| Material | $E_g$ (eV) |
|---|---|
| Cs2SnBr4.25Cl1.75 | 3.33 |
| Cs4CuSb2Cl12 | 1.0 |
| CsBi4Te6 | 0.1 |
| CsMoO3(IO3) | 3.1 |
| CsPbBrCl2 | 2.88 |
| Cs4HgSe4HO0.5 | 1.7 |
| Cs3Bi1.6Sb0.4Br9 | 2.52 |
| CsInSe2 | 2.81 |
| Cs3Sb1.48Bi0.52Cl9 | 2.83 |
| CsPb2Cl3.57Br1.43 | 4.1 |